Mg2YVO6 is known to have an energy gap of 2.9 eV. The conduction band of Lu2NiMnO6 lies around 1.56 eV above its valence band. Lu3Al5O12 is known to have an energy gap of 7.0 eV. E_g(Ba5(BO3)3F) = 5.3 eV. Going from BaSnO3 to NaBi(WO4)2, the energy gap rises from 3.1 eV to 3.47 eV. Going from CaSnO3 to Li2GeO3, the energy gap rises from 4.4 eV to 6.0 eV. CaRuO3 is a metallic conductor, and has no energy gap. KSrCO3F has a 6.36 eV energy gap.